| Compound | E_g (eV) |
|---|---|
| Al5C3N | 2.2 |
| CeAlPd | 0 |
| AlRu | 0 |
| uranium dialuminide | 0 |